Measured properties

composition	value (lab-measured) [J/mol]
SrO (Fm-3m): Ca-rich-side subregular (Margules) mixing-enthalpy parameter A of rock-salt Sr1-xCaxO, in dH_mix = x(1-x)[A x + B(1-x)] per mole of cations, x the Ca fraction; equals the enthalpy of dissolving a mole of SrO in CaO at infinite dilution, positive = endothermic. It is the temperature-independent term of the excess Gibbs energy fitted to the measured miscibility gap, not a calorimetric value	27040
BaTiO3 (Pm-3m, 183 K): Latent heat of the orthorhombic to rhombohedral (R3m) transition of BaTiO3 at 183 K, only the last of the three steps from cubic to R3m on cooling; high end of the compiled experimental range 33-60 J/mol; positive means R3m has the lower enthalpy	60
Sr (Fm-3m, 816 K): Enthalpy of the fcc to bcc transition of Sr at ambient pressure and about 816 K, H(bcc) minus H(fcc), positive as heat is absorbed on forming bcc (uncertainty about 200 J/mol)	837
RbI (Fm-3m, 298 K): Enthalpy of mixing of solid RbI0.5Br0.5 (half the I replaced by Br) from solid RbI and RbBr at 25 °C, per mole of formula units; positive means mixing absorbs heat	1380
RbTaO3 (Amm2, powder, 270.2 K): Heat of the transition from tetragonal P4mm to cubic Pm-3m on heating at 270.2 K, per mole of RbTaO3 (sign as printed, negative for heat absorbed; the cubic phase has the higher enthalpy)	-76.4